AgTlS2
Gap: 1.1 eV

silver(I) tungstate
Gap: 3.21 eV

AgIn5Se8
Gap: 1.1 eV

silver sulfate (Ag2SO4)
Gap: 3.86 eV

Ag2GeTe3
Gap: 0.25 eV

AgGa0.5In0.5Se2
Gap: 1.4 eV

CuAgZnSnS4
Gap: 1.4 eV

silver gallium sulfide
Gap: 2.7 eV

silver orthoperiodate
Gap: 1.4 eV

Ce3Al
Gap: 0 eV